CeRu3B2 is metallic, so its band gap is 0 eV. For CeRu2Ge2, the band gap is zero. Eg(Si4P4Ru) = 1.9 eV. YB2Ru3 is a metallic conductor, and has no band gap. VRu is a metal (Eg = 0 eV). Ge13Lu3Ru4 is a metal (Eg = 0 eV).